The band gap of Mn₂As₄H₃₂S₁₆N₈ (2.31 eV) is narrower than that of Y6Si2.5S14 (2.4 eV).

With a band gap of approximately 2.34 eV, BaBiBS₄ is a semiconductor.

Cobalt phosphosulfide (CoPS) and Ag₂BaSiS₄ have band gaps of 0.4 and 2.2 eV, respectively.

Going from PdSSe to bismuth disulfide (BiS₂), the band gap rises from 0.65 eV to 1.1 eV.

$E_g$(Cu0.68Ga0.64Ge0.35S2) = 2.3 eV.

Cu₂S (chalcocite) possesses a band gap of around 1.2 eV.

The band gap of Li₂Mg₂Ge₂S₆ is about 3.18 eV.